BiOI exhibits a bandgap of about 1.79 eV. With a bandgap of 1.89 eV, BiSCl is a semiconductor. BiSeBr is a semiconductor. Its bandgap is about 1.5 eV. Cs2BiAgBr6 has a bandgap of approximately 2.19 eV. Bi2YO4Cl has a 2.5 eV bandgap. For Bi2K, the bandgap is zero. Bi2W2O9 is a semiconductor with a bandgap of 3.0 eV. Cs3Sb0.48Bi1.52Cl9's bandgap is 2.88 eV. Bi2Ga4O9 is a semiconductor with a bandgap of around 2.75 eV. Consider Bi2S3, which has a bandgap of 1.3 eV.